For Co(SiP)3, Eg = 1.46 eV. What is the bandgap of Co3Si? It has none, as it is a metal. Cu1.97Zn0.98Ge0.09Si0.93Se4 is a semiconductor. Its bandgap is 2.04 eV. The bandgap of SiSbTe3 is 0.6 eV. LaSi2 is a metal, with no bandgap. Another example is Si4Al2O2N6, with a bandgap of approximately 6.2 eV.